CoSn
Bandgap: 0 eV

CdSnSBr2
Bandgap: 2.72 eV